FeTe (P4/nmm, film, 2 layers): Highest temperature at which bicollinear (diagonal double-stripe) antiferromagnetic order was seen in two-layer FeTe on Bi2Te3, a lower bound on its Néel temperature; bulk crystals order at up to 72 K by measurement -> value 79.3 K
CdP2 (P43212): Transition temperature at ambient pressure between orthorhombic alpha-CdP2 (Pna21, the low-temperature form) and tetragonal beta-CdP2 (P41212 or its mirror image P43212), which is stable above it by measurement -> value 693 K
CrB2 (P6/mmm): Neel temperature: second-order transition from the incommensurate (cycloidal) antiferromagnet to the paramagnet on heating by measurement -> value 88.5 K
Sr(CoAs)2 (I4/mmm): Néel temperature of the helical antiferromagnetic order induced by replacing 20% of Co with Ni (undoped SrCo2As2 does not order) by measurement -> value 10.79 K
CuGeO3 (Pmma): Néel temperature of the antiferromagnetic order induced by replacing 6% of the Cu with Ni, where no spin-Peierls transition is seen (undoped CuGeO3 has no Néel order) by measurement -> value 2.9 K
Fe3Ge (Fm-3m): Ferromagnetic Curie temperature of bcc-based cubic (Fe1-xNix)3Ge with half of the Fe replaced by Ni (x = 0.5); down from 770 K at x = 0.15 by measurement -> value 570 K
LaCrO3 (Pnma, powder): Néel temperature (canted G-type antiferromagnetic order of Cr) of LaCrO3-xNx with x = 0.17 N in place of O, down from 293 K at x = 0 by measurement -> value 283 K
La2Co2Se2O3 (I4/mmm): Néel temperature of La2Co2O3Se2, below which the Co spins order antiferromagnetically by measurement -> value 220 K
NaV2O5 (Pmmn): Ordering temperature at a pressure of 2.0 GPa, below which the Pmmn phase forms a 2a x 2b x 1c superstructure (lattice dimerisation attributed to charge order); lowered from 35 K at ambient pressure, where the superstructure is 2a x 2b x 4c by measurement -> value 10 K
Ba2Mn2Se2OF2 (I4/mmm, powder): Temperature of the broad maximum in magnetic susceptibility, attributed to short-range or two-dimensional antiferromagnetic correlations of the Mn spins above the Néel temperature (not a long-range ordering transition) by measurement -> value 210 K
CoPdO2 (R-3m, film, 13 nm): Approximate temperature of the dip in dρ/dT that appears when Fe replaces Co in PdCoO2 films (17% Fe, and the same for all Fe contents up to 20%); the resistivity drops at low temperature instead of turning up as in the undoped film, with no magnetic order seen by measurement -> value 20 K
VO2 (P42/mnm): Temperature at which the metallic rutile phase turns into the insulating monoclinic phase on cooling, with 0.4% of V replaced by Ga (nominal); the same crystal turns rutile at 355 K on heating, and undoped VO2 transforms near 340 K by measurement -> value 337 K
Th (Fm-3m): Temperature at which fcc Th transforms to bcc on heating at ambient pressure (bcc is stable above it), from Chiotti and Dooley's measurements extrapolated to zero carbon content, +/-10 K by measurement -> value 1623 K
TiCoO3 (R-3, polycrystal): Antiferromagnetic ordering (Néel) temperature of CoTiO3 with 60% of the Co replaced by Ni (38 K with no Ni) by measurement -> value 25 K
Mn3NiN (Pm-3m, film, 100 nm): Néel temperature (non-collinear antiferromagnetic order) of a (001) film shortened along [001] to c = 3.866 A by biaxial in-plane tension (+0.16%, inferred from c). The unstrained target has a = 3.8805 A and T_N = 235 K by measurement -> value 245 K
GaAgTe2 (I-42d): Lower bound on the Ag/Ga order-disorder (chalcopyrite to zinc blende) temperature of AgGaTe2: the crystal is observed to keep its chalcopyrite cation order until it melts, and this value is the melting point, not a disordering transition by measurement -> value 993 K